For Pb2GeSe4, $E_g$ = 1.42 eV.

For RbGeCl3, the energy gap is approximately 3.9 eV.

For GeIrZr, the energy gap is zero.

Co2GeO4 has a 3.16 eV energy gap.